Laboratory data

formula & method & unit cell \\
\hline
CsZnFeF6 (Fd-3m) & experiment & a = 10.404 Å \\
Nd3IrO7 (Cmcm) & experiment & a = 10.899 Å, b = 7.446 Å, c = 7.493 Å, 13.82 Å³ per atom \\
HoSb2O4Cl (P4212) & experiment & a = 7.736 Å \\
Hf0.994Zr0.006SiO4 (I41/amd) & experiment & a = 6.575 Å, c = 5.966 Å \\